Reported measurements

formula & method & value [cal/mol] \\
\hline
La (Im-3m, polycrystal): Enthalpy of the fcc to bcc transition of La at 868 °C, H(bcc) minus H(fcc); positive means bcc lies higher. bcc La reaches the P63/mmc (dhcp) form only by way of fcc, so this is the larger of two steps; the dhcp to fcc step at 310 °C adds about a tenth as much & experiment & 753 \\